KSc(SeO3)2 is characterized by a bandgap of approximately 5.4 eV.

For CaFeOS, Eg = 1.43 eV.

The bandgap in Ag2Nb4O11 amounts to about 3.1 eV.

Consider AgLu(MoO4)2, which has a bandgap of 3.08 eV.

Ga1.4In0.6O3 and Ba2DySbO6 have bandgaps of 3.98 and 4.52 eV, respectively.